For BiFeWO6, $E_g$ = 2.35 eV.

MnBi has a band gap of 0 eV. It is a metal.

The band gap in BiGdO3 amounts to approximately 2.25 eV.

What is the band gap of Bi4Cl3IO4? It is around 2.24 eV.

The band gap of CsBiC4 is 0 eV, as it is metallic.

Going from Cs3Sb0.96Bi1.04Cl9 to BaZr0.9999Bi0.0001O3, the band gap rises from 2.83 eV to 4.9 eV.

Bi1.5Sb0.5Te1.7Se1.3 ($E_g$ = 0.24 eV) is a narrow-gap material.

Another example is SnBi2S4, with a band gap of around 0.54 eV.

The conduction band of Bi3O4Cl lies approximately 2.8 eV above its valence band.